CeCoGe3
Band gap: 0 eV

CeCoGe2
Band gap: 0 eV

lithium cobalt(II) phosphate
Band gap: 4.6 eV

dicobalt germanide (Co2Ge)
Band gap: 0 eV

Co2Ge3Te3
Band gap: 0.77 eV

Co3Th7
Band gap: 0 eV